Take the gap of BaScCuS₃ to be around 2.06 eV.

The gap of CuHgSCl is 1.52 eV.

CoTa₃S₆ is a metal (Eg = 0 eV).

SnS0.4Se1.6 is characterized by a gap of 1.41 eV.